The band-gap energy is 2.22 eV for ThSO, 1.89 eV for BaHf0.365Zr0.635S3, 2.91 eV for CsBaAsS4, 1.5 eV for BiAgOS, 3.45 eV for Li2In2GeS6, 2.0 eV for SnIn4S8, 1.0 eV for MnSb2S4, 4.2 eV for MnC2(SN)2, 2.3 eV for KBiP2S6 and 2.29 eV for Cu0.635Ga0.62Ge0.375S2.